For SrY2O4, the band gap is about 6.1 eV.

LaOMnAs is characterized by a band gap of 1.07 eV.